- SiO2 (P42/mnm): Solubility of Ge on the Si site of stishovite: GeO2 content of the stishovite solid solution that forms from coesite plus GeO2-rich rutile (argutite) at 9 GPa and 1200 °C. This is a phase-equilibrium composition, not an enthalpy; the solubility is reported to decrease at higher pressure: value (experimental) 18 mol% GeO2